RbEr₂AsS₇
Band-gap energy: 2.42 eV

trirubidium antimonide
Band-gap energy: 1.0 eV